K2Hg3Sn2S8 is a semiconductor. Its band gap is approximately 2.4 eV. The band gap of Pb0.8Sn0.2S is approximately 1.22 eV. The accepted value for the band gap of Cu2ZnSn0.1Ge0.9S4 is around 2.2 eV. Sn (white) is a metallic conductor, and has no band gap. LaSn3 is metallic, so its band gap is 0 eV. Cs2Sn0.25Ti0.75Br6 is a semiconductor whose band gap is 1.81 eV. For SnBr2, E_g = 3.4 eV. The conduction band of Cu2ZnSn0.3Ge0.7S4 lies about 1.98 eV above its valence band. Na2ZnSnS4's band gap is 3.1 eV. Ca3Ir4Sn13 has a band gap of 0 eV. It is a metal.